In the laboratory, AlO(OH) (Cmcm, 298.15 K) shows a heat capacity of 54.24 J/(mol K).

According to lab measurements, Gd (P63/mmc, 298.15 K) has a heat capacity of 37 J/(mol K).

According to lab measurements, CuCl2 (C2/m, 298.15 K) has a heat capacity of 71.91 J/(mol K).

In the laboratory, Bi4Si3O12 (I-43d, 298 K) shows a heat capacity of 354.7 J/(mol K).